The energy gap is 1.35 eV for In2Se3 (R3m), 0.23 eV for Ga0.2In0.8Sb, 1.1 eV for AgIn5Se8, 0.96 eV for Cu0.88Ag0.1InTe2, 1.13 eV for CuGa0.25In0.75Se2 and 2.19 eV for Ga0.8In1.2Se3.